Table 8. Band gap of some solids
Material	E_g (eV)
CuIn0.88Ga0.12Se2	1.02
copper gallium diselenide	1.68
BiCuTeO	0.4
Cu₆Sn₅	0
RbCu₂VS₄	1.45
dicopper telluride (Cu₂Te)	1.04
Cu₂PbGeS₄	1.55
Cu0.88Ga0.815Ge0.17S2	2.15
Cu₆PS₅Cl	2.22
Cu1.1Al0.9Se1.9	2.61